CuAlBrCl3 is a wide-gap material. Its band gap is about 4.39 eV.

Distrontium copper trioxide (Sr2CuO3) exhibits a band gap of around 1.5 eV.

The band gap of Sr2GaO3CuSe is 1.86 eV.

The band gap in Ba3In2Cu2Se2O5 amounts to about 1.32 eV.